The valence and conduction bands of zirconium disulfide (ZrS2) are separated by around 1.68 eV.

The conduction band of RbCuZrS3 lies 1.44 eV above its valence band.